Cs2InP2S7 is known to have a gap of around 3.24 eV. Copper indium disulfide (CuInS2) (E_g = 1.53 eV) is a semiconductor.